Table 2. Energy gap of some solids
Material	E_g (eV)
LiMgP0.83V0.17O4	3.9
Mg₂YVO₆	2.9
magnesium heptaboride (MgB₇)	1.9
magnesium germanium phosphide	2.0